Forbidden gap
- ZnCdSe₂: 2.1 eV
- ZnSe0.91Te0.09: 2.42 eV
- Ag₅Zn₈: 0 eV
- In₂O₃(ZnO)₃: 2.6 eV